compound, source, saturation moment per atom [μB]
"Cr2Si2Te6 (R-3, along c, 2 K)", experimental, 0.5662
"Mn2.07Co1.04Ga (F-43m, 2 K)", experimental, 0.4988
"Fe3S4 (Fd-3m, powder, 5 K)", experimental, 0.5343
"CuCr2Se4 (Fd-3m, 5 K)", experimental, 0.68
"DyOCl (P4/nmm, tetragonal PbFCl-type, along a, 2 K)", experimental, 3.067
"EuCd2P2 (P-3m1, trigonal CaAl2Si2-type, 1.8 K)", experimental, 1.38
"Mn2CoGe (F-43m, polycrystal, 5 K)", experimental, 0.7475
"Tb2Ir3Ga9 (Cmcm, orthorhombic Y2Co3Ga9 type, 1.8 K)", experimental, 1.164
"Ga1.04Fe1.96Mn1 (Pm-3m, 4.2 K)", experimental, 1.273
"MgFe2O4 (Fd-3m, 10 K)", experimental, 0.1668
"YFe3 (R-3m, 2 K)", experimental, 1.33
"EuRhIn (Pnma, 4 K)", experimental, 2.233
"CoH4(ClO)2 (C2/m, 4 K)", experimental, 0.3333
HoCo3B2 (P6/mmm), experimental, 1.627
"CeAgSb2 (P4/nmm, tetragonal ZrCuSi2 type, 2 K)", experimental, 0.1
"Th2Fe17 (R-3m, powder, 5 K)", experimental, 1.6
GaV4S8 (R3m), experimental, 0.06154
"Fe2CoGe (F-43m, polycrystal, 5 K)", experimental, 1.35
"Co(ReO4)2 (P-3m1, powder, 2 K)", experimental, 0.1818
"Co19.77Mn3.23B6 (Fm-3m, 6 K)", experimental, 0.6931
"GaV4S8 (R3m, 4.2 K)", experimental, 0.05538
"YbGePt (Pnma, along a, 2 K)", experimental, 0.5
"CoFe2O4 (Fd-3m, nanostructure, spinel, mostly inverse, 4.2 K)", experimental, 0.5214
"Fe0.69Mn0.31Al0.5B (Cmmm, 5 K)", experimental, 0.284
"Co1.5Cr0.5FeGe (Fm-3m, 1.8 K)", experimental, 1.133
"EuCd2As2 (P-3m1, trigonal layered, 2 K)", experimental, 1.42
"CrTe (P63/mmc, nanostructure, 3 nm, (001) face, 2 K)", experimental, 1.434
"HfFe2 (Fd-3m, 4.2 K)", experimental, 1.12
"FeCoSn (P63/mmc, polycrystal, 5 K)", experimental, 0.8567
"FeCuPt6 (Pm-3m, 5 K)", experimental, 0.5125
"SrFe0.5Ni0.5O3 (Pm-3m, 5 K)", experimental, 0.36
Sr0.4Ba0.6FeO3 (Pm-3m), experimental, 0.7